| Crystal | Band gap (eV) |
|---|---|
| Cu3YS3 | 1.78 |
| dicopper selenide (Cu2Se) | 1.2 |
| Ni3CuN | 0 |
| CuIr2S4 | 0.15 |